SrMnGe2O6
Bandgap: 3.39 eV

SrScCuS3
Bandgap: 2.24 eV

SrFe4As12
Bandgap: 0 eV

Ba1.25Sr0.75ZnWO6
Bandgap: 3.34 eV

strontium ferromolybdate
Bandgap: 0 eV

Sr1.3Pb0.7GeSe4
Bandgap: 1.65 eV

Sr(ZnSb)2
Bandgap: 0.27 eV

Sr2ZnTeO6
Bandgap: 4.14 eV

strontium metaniobate (SrNb2O6)
Bandgap: 4.18 eV

SrMg3SiN4
Bandgap: 3.9 eV